Energy gap
- Ga0.6In0.4Sb: 0.4 eV
- Gd1.05Sc0.95Se3: 1.2 eV